Cu3LuS3 exhibits a band gap of 1.5 eV.

Lu2C3 has a band gap of 0 eV. It is a metal.

LuRh4B4 is a metal ($E_g$ = 0 eV).

What is the band gap of LuIn3? It has none, as it is a metal.